composition, source, formation enthalpy [kJ/mol]
"CaS (Fm-3m, 298 K)", measured, -480
"TiSi2 (Fddd, give or take 0.029, by high-temperature calorimetry)", measured, -170
"MgH2SO5 (C2/c, 298.15 K)", measured, -1613
"Ag3AsSe3 (R3c, at 298 K, by electromotive force measurements)", measured, -102
"Co2VGa (Fm-3m, at 298 K, by direct synthesis calorimetry)", measured, -113
PuCl3 (P63/m), measured, -959.8
"La2SO2 (P-3m1, powder)", measured, -1724
"Sb2Te3 (R-3m, powder, 298 K)", measured, -59.05
Ni2CuAl (Pm-3m), measured, -155.6
"TlAgTe (Pnma, 298 K)", measured, -62.8
K2SO4 (Pnma), measured, -1438
"MgZn2 (P63/mmc, 298 K)", measured, -32.7
"Cu2ZnSnS4 (I-4, at 298 K, by reaction calorimetry from simple sulphides)", measured, -468
"CaCl2 (Pnnm, 298 K)", measured, -795.7
"As2O3 (Fd-3m, 298 K)", measured, -658.5
MoF5 (C2/m), measured, -1387
"Eu3O4 (Pnma, give or take 0.022, at 298 K, from vapour pressures by Knudsen effusion)", measured, -2270
"LaGa2 (P6/mmm, 298.15 K)", measured, -207
"RhAl (Pm-3m, powder)", measured, -212.7
"TiPd3 (P63/mmc, powder)", measured, -260
"TiBr4 (Pa-3, powder, 298.15 K)", measured, -616.5
"BaV2O6 (C222, 298 K)", measured, -2280
"Cs2O (R-3m, 298 K)", measured, -345.9
"Ni3P (I-4, give or take 0.021, interpolated from the trend with composition, by direct drop calorimetry)", measured, -192